Band gap
- Mo8P5: 0 eV
- Mo7Ir3: 0 eV
- ErMo6S8: 0 eV
- molybdenum monocarbide: 0 eV
- Mo0.5Ru0.5: 0 eV
- silver dimolybdate: 2.63 eV